Bandgap
- SnS1.62Se0.38: 1.79 eV
- Cu2Se: 1.2 eV
- ZnGa2Se4: 2.2 eV
- CuInS0.4Se1.6: 0.99 eV